As measured, Sm2TeO2 (I4/mmm, powder) is found to have a unit cell of a = 3.996 Å, c = 12.607 Å. As measured, Cd2B2O5 (P1) is found to have a unit cell of 11.68 Å³ per atom. Sc0.88V0.12N0.86O0.14 (Fm-3m, along c) was studied experimentally, and its unit cell equals a = 4.499 Å. CaAlSi (P-6m2, hexagonal 1H, flat AlSi planes) was studied experimentally, and its unit cell equals a = 4.196 Å, c = 4.414 Å. As measured, CaFe(SiO3)2 (C2/c, powder, 1.4 K) is found to have a unit cell of a = 9.843 Å, b = 9.007 Å, c = 5.24 Å. As measured, TaH18C3N9O8 (Pc, 293 K) is found to have a unit cell of 9.81 Å³ per atom. As measured, SiO2 (Pnnm, 333 K) is found to have a unit cell of a = 7.421 Å, b = 14.066 Å, c = 18.726 Å, 18.10 Å³ per atom. Na0.5Ca0.5Cu3Ru4O12 (Im-3, 295 K) was studied experimentally, and its unit cell equals a = 7.407 Å. Bi0.943Er0.057VO4 (I41/amd) was studied experimentally, and its unit cell equals a = 7.285 Å, c = 6.442 Å. RbBe2BO3F2 (R32, 293 K) was studied experimentally, and its unit cell equals a = 4.439 Å, c = 19.82 Å, 12.53 Å³ per atom. As measured, CaSeO4 (Cmce) is found to have a unit cell of a = 7.192 Å, b = 14.404 Å, c = 6.398 Å. As measured, Pr2Co2AlC (Immm) is found to have a unit cell of a = 4.129 Å, b = 6.115 Å, c = 8.844 Å. AgH6C4N3 (Pna21, 143 K) was studied experimentally, and its unit cell equals a = 7.149 Å, b = 8.133 Å, c = 9.594 Å, 9.96 Å³ per atom. TiGaCo2 (Fm-3m) was studied experimentally, and its unit cell equals a = 5.848 Å, 12.50 Å³ per atom. As measured, Pd0.472Cu0.528 (Fm-3m) is found to have a unit cell of a = 3.759 Å. Li3TbBi2 (P-3m1, 200 K) was studied experimentally, and its unit cell equals a = 4.617 Å, c = 7.309 Å, 22.48 Å³ per atom.